Band-gap energy
- Cs₂SnI₂Cl₂: 2.62 eV
- Gd₃WO₆Cl₃: 3.65 eV
- cesium nonachlorodibismuthate (Cs₃Bi₂Cl₉): 3.28 eV
- CuBiSeCl₂: 1.33 eV
- Al₂Ag₂Bi₂S₃Cl₈: 2.2 eV
- cobalt triphosphide: 0.43 eV
- cobalt phosphosulphide: 0.4 eV
- cobalt arsenide: 0 eV
- CoTeO₄: 2.42 eV
- dimagnesium cobalt pentahydride (Mg₂CoH₅): 2.0 eV